Some typical values of the band gap are 3.21 eV for Zn₂NCl and 1.75 eV for copper nitride (Cu₃N).